composition	unit cell (measured)
Cd2AsO4F (C2/c)	14.01 Å³ per atom